Table 9. Energy gap of some solids
Material	E_g (eV)
RbCuZrSe₃	0.95
Rb₂CuCl₂Br₂	1.88
Cu₂CdGeS₄	2.05
CuAuSe₄	0.52
Cu₂Se	1.2
La₂CuSbS₅	2.06